The band gap is 3.1 eV for Ba0.6Sr0.4TiO3, 4.1 eV for SrS, 0 eV for Sr3Ir4Sn13, 2.7 eV for SrGeO3 (Pm-3m), 3.36 eV for Sr2TiO3F2 and 1.65 eV for Sr1.3Pb0.7GeSe4.